E_g(Cu3PSe4) = 1.35 eV. For MnCuSb, the bandgap is zero. ScCu is a metal (E_g = 0 eV). Cu0.9Ni0.1 has no bandgap: it is a metal. It takes approximately 0.89 eV to lift an electron across the bandgap of In2Cu0.9AgTe4. Take the bandgap of CuIn5Se8 to be 1.32 eV.